Measured properties

[experimental] Li (Im-3m, polycrystal, 303 K): Fractional change in the resistance of polycrystalline Li per unit equal biaxial strain in the plane normal to the current, at fixed length (tensile strain positive, so lateral stretching lowers the resistance). Solved from the measured tension and hydrostatic pressure coefficients of the observed resistance near room temperature; it includes the purely geometric part, which is -2: value = -3.2 1 (dR/R per unit strain)